RbFe2As2 is a metallic conductor, and has no band gap.

What is the band gap of AsPd5? It has none, as it is a metal.

As0.72P0.28 possesses a band gap of approximately 0.17 eV.

ZnAs2 is known to have a band gap of about 0.92 eV.

What is the band gap of CoAs? It has none, as it is a metal.

SrPt2As2 has no band gap: it is a metal.